YbNi₂ has a band gap of 0 eV. It is a metal. Yb is a metal, with no band gap. NaYbS₂'s band gap is about 2.7 eV. YbPd is a metal ($E_g$ = 0 eV). It takes approximately 2.38 eV to lift an electron across the band gap of Yb₂S₃. What is the band gap of YbOs₄Sb₁₂? It has none, as it is a metal. For Yb₂O₃, $E_g$ = 4.9 eV. YRuO₃ is characterized by a band gap of about 0.07 eV. Y4O4Se2.83 is a semiconductor. Its band gap is 1.28 eV. For YPtSb, the band gap is approximately 0.16 eV.